{"formula": "Cr1.6Mo0.4GaC (P63/mmc, 295 K)", "source": "experimental", "unit cell": "a = 2.921 Å, c = 12.707 Å"}
{"formula": "AlAsO4 (P3121)", "source": "experimental", "unit cell": "a = 5.03 Å, c = 11.22 Å, 13.66 Å³ per atom"}
{"formula": "Li2HIO (Pnma)", "source": "experimental", "unit cell": "a = 10.339 Å, b = 5.567 Å, c = 6.643 Å, 19.12 Å³ per atom"}
{"formula": "C6H12O6Re2S2 (P-1, 173 K)", "source": "experimental", "unit cell": "a = 6.044 Å, b = 7.345 Å, c = 7.84 Å"}
{"formula": "CsNaH2C2O4 (Pnma, 180 K)", "source": "experimental", "unit cell": "a = 12.581 Å, b = 11.051 Å, c = 12.602 Å, 14.60 Å³ per atom"}
{"formula": "TeAsBr3F6 (P21/c)", "source": "experimental", "unit cell": "22.30 Å³ per atom"}
{"formula": "VBiO4 (Pbcn)", "source": "experimental", "unit cell": "a = 5.052 Å, b = 12.003 Å, c = 5.328 Å, 13.46 Å³ per atom"}
{"formula": "SrFCl0.5Br0.5 (P4/nmm)", "source": "experimental", "unit cell": "a = 4.161 Å"}